Y2Fe14B is a metal, with no band gap. Y3Ni is a metal ($E_g$ = 0 eV). What is the band gap of Rh3Y? It has none, as it is a metal. Ir3Y is a metal, with no band gap. Y4S3(Si2O7) has a 3.6 eV band gap. How wide is the band gap in MgY2S4? It's approximately 2.38 eV.